Another example is Sr2Ti0.6Mn0.4O4, with a band gap of 1.8 eV. Sr₂InSbO₆ ($E_g$ = 4.2 eV) is a wide-gap material. The conduction band of Sr₂ZnGe₂O₇ lies 4.31 eV above its valence band. Strontium has a band gap of 0 eV. It is a metal.